Reported measurements

composition, source, unit cell
"CuH10SO9 (P-1, 100 K)", experimental, 8.54 Å³ per atom
"Tm5Pd2In4 (Pbam, polycrystal, 295 K)", experimental, c = 3.581 Å
Na5InTe4 (Pbcn), experimental, "a = 7.427 Å, b = 20.154 Å, c = 17.733 Å, 33.18 Å³ per atom"
"C3H7O3 (P21, 100 K)", experimental, 7.64 Å³ per atom
"BaTiCu4P4O17 (P4212, tetragonal square-cupola structure)", experimental, "a = 9.603 Å, c = 7.121 Å"
TiH12C2N6F6 (Cm), experimental, 9.99 Å³ per atom
SiP2 (Pa-3), experimental, "a = 5.681 Å, 15.28 Å³ per atom"
"C3H5NBr (P21/c, 100 K)", experimental, 11.11 Å³ per atom
Ag0.8Sn0.2 (P63/mmc), experimental, "a = 2.966 Å, c = 4.782 Å"
KCeF4 (Fm-3m), experimental, a = 5.901 Å
"Eu0.813Ba0.187O (Fm-3m, rock salt)", experimental, a = 5.218 Å
Cu (Fm-3m), experimental, "a = 3.583 Å, 11.50 Å³ per atom"
"SrCu2O3 (Cmmm, powder, 290 K)", experimental, b = 11.561 Å
Cu2ZnSn0.5Si0.5Se4 (I-42m), experimental, a = 5.638 Å
"Ca3MnH12S2O17 (P-62c, 293 K)", experimental, "a = 8.54 Å, c = 10.809 Å, 9.75 Å³ per atom"
"BaZrO3 (Pm-3m, polycrystal)", experimental, a = 4.193 Å
"Cs2Hg3H2I8O (Cm, 296 K)", experimental, 36.67 Å³ per atom
RbEr2Cu3Se5 (Cmcm), experimental, "a = 4.089 Å, b = 14.498 Å, c = 16.977 Å, 22.87 Å³ per atom"
"C9H8Br2HgN2 (P-1, 100 K)", experimental, 12.32 Å³ per atom
MnNiSi (Pnma), experimental, "a = 5.901 Å, b = 3.606 Å, c = 6.902 Å"
"Li10Ge(PS6)2 (P42/nmc, 100 K)", experimental, "a = 8.652 Å, c = 12.582 Å"
"C30H20OS (P-1, 298 K)", experimental, 10.65 Å³ per atom
"NaCrF3 (P-1, powder, triclinic NaCuF3 type, 298 K)", experimental, "a = 5.51 Å, b = 5.692 Å, c = 8.189 Å"
"C7H11N3O2S (P-1, 298 K)", experimental, 9.66 Å³ per atom